Table 2. Band gap of some solids
Material	Eg (eV)
GdAlO₃	7.08
TiAl	0
MnAlGe	0
Nb₂AlC	0
AlSnBO₄	3.73
Lu₃Al₅O₁₂	7.0